Table 2. Band-gap energy of some solids
Material	E_g (eV)
Mn0.47Zn0.53SiN2	3.8
manganese(II) carbodiimide	3.4
La2MnNiO6	1.4
copper manganese antimonide (MnCuSb)	0
MnSb2S4	1.0
copper manganese tin sulfide	1.59
manganese	0
YMn2O5	1.21
BiMnVO5	1.8
TbMn2O5	1.4